Cs2AgSbBr6 is a semiconductor with a bandgap of 1.64 eV.

RbSn2Br5 is a wide-gap material. Its bandgap is about 3.08 eV.

$E_g$(Cd2Hg2Br2S2) = 2.41 eV.

RbPb2Br4I's bandgap is 2.94 eV.

The bandgap in Cs2Sn0.5Ti0.5Br6 amounts to 1.82 eV.

Rb2SnBr5.5I0.5 is a semiconductor. Its bandgap is about 2.29 eV.